AuIn5Te8 (Eg = 0.77 eV) is a semiconductor.

U3Au3Sn4 has a band gap of 0 eV. It is a metal.